Sr2Cu(ClO)2 and Ti0.995Cu0.005O2 have band gaps of 2.0 and 3.17 eV, respectively. BaPb0.75Bi0.25O3 has no band gap: it is a metal. Fe2O3 (E_g = 2.2 eV) is a semiconductor.